Consider K₂Ag₂SnS₄, which has a band gap of around 2.66 eV. SrTmCuS₃ possesses a band gap of 2.57 eV. It takes approximately 2.57 eV to lift an electron across the band gap of PbGeS₃. AgHgAsS₃ possesses a band gap of about 1.9 eV. SnP₂S₆ has a band gap of around 2.3 eV. With a band gap of 2.7 eV, BaSF is a semiconductor. For Pb₇Sb₈S₁₉, E_g = 1.4 eV. The accepted value for the band gap of PbGa₄S₇ is approximately 3.08 eV. The band gap of plutonium monosulphide is 0.24 eV. How wide is the band gap in Sr₁₈Ge₉O₅S₃₁? It's 3.61 eV.